The gap is 1.55 eV for silver orthoarsenate (Ag3AsO4) and 1.38 eV for Ag2HgSnS4.